Some typical values of the band-gap energy are 0 eV for YMo6Se8, 0 eV for Mo7Ir3, 0 eV for molybdenum, 0 eV for MoIr, 0 eV for CdMo6S8 and 0 eV for OsMo.